When IrSi (Pnma, polycrystal, load 0.1 N) is measured, the Vickers hardness is 9.66 GPa.
Researchers measured NaNO3 (R-3c) and found that its Vickers hardness is 0.216 GPa.
When Gd2Sn2O7 (Fd-3m, polycrystal) is measured, the Vickers hardness is 12.4 GPa.
Researchers measured Al2O3 (R-3c) and found that its Vickers hardness is 17.8 GPa.
When HgTe (F-43m, load 0.98 N) is measured, the Vickers hardness is 0.216 GPa.
When LaRh3B (Pm-3m, polycrystal) is measured, the Vickers hardness is 4.2 GPa.
Researchers measured Co (P63/mmc) and found that its Vickers hardness is 1.02 GPa.
Researchers measured Pt0.441Rh0.559 (Fm-3m) and found that its Vickers hardness is 1.06 GPa.
Researchers measured Bi(SbTe2)3 (R-3m, load 2.94 N) and found that its Vickers hardness is 0.4 GPa.
When Al4SiC4 (P63mc, polycrystal) is measured, the Vickers hardness is 10.6 GPa.
Researchers measured FePd (Fm-3m, load 2.94 N) and found that its Vickers hardness is 1.72 GPa.
When SrB6 (Pm-3m, load 0.29 N) is measured, the Vickers hardness is 28.6 GPa.
When Ca (Fm-3m) is measured, the Vickers hardness is 0.172 GPa.
When YRh3C (Pm-3m) is measured, the Vickers hardness is 4.4 GPa.
When Ti2AlN (P63/mmc, polycrystal, 97% dense, load 10 N) is measured, the Vickers hardness is 4 GPa.
Researchers measured Mo5Si3 (I4/mcm) and found that its Vickers hardness is 11.48 GPa.
Researchers measured UPt2 (Cmcm, polycrystal) and found that its Vickers hardness is 8.88 GPa.
When Bi (R-3m, load 0.98 N) is measured, the Vickers hardness is 0.118 GPa.
When DyTaO4 (C2/c) is measured, the Vickers hardness is 5.24 GPa.
When UB12 (Fm-3m) is measured, the Vickers hardness is 19.6 GPa.
Researchers measured Co1.5Cr0.5FeGe (Fm-3m, load 1.96 N, 295 K) and found that its Vickers hardness is 6.31 GPa.
When Cd (P63/mmc, load 0.098 N) is measured, the Vickers hardness is 0.206 GPa.
When HgPd (P4/mmm, load 0.98 N) is measured, the Vickers hardness is 1.34 GPa.
When WB2 (P63/mmc, (0001) face) is measured, the Vickers hardness is 21.3 GPa.
When Al9CuNi10 (Pm-3m) is measured, the Vickers hardness is 2.96 GPa.
Researchers measured Fe3C (Pnma, polycrystal, load 0.98 N, 295 K) and found that its Vickers hardness is 10 GPa.
Researchers measured HfB2 (P6/mmm, polycrystal, 97.2% dense, load 3 N) and found that its Vickers hardness is 17.38 GPa.
Researchers measured TaNbMoW (Im-3m, load 4.9 N) and found that its Vickers hardness is 4.455 GPa.
Researchers measured SrNdCuS3 (Pnma, polycrystal) and found that its Vickers hardness is 3.1 GPa.
When Ir3W (P63/mmc, polycrystal, load 0.245 N) is measured, the Vickers hardness is 10.7 GPa.
Researchers measured Rh7B3 (P63mc, load 0.49 N) and found that its Vickers hardness is 7.62 GPa.
Researchers measured CrB4 (Pnnm) and found that its Vickers hardness is 30 GPa.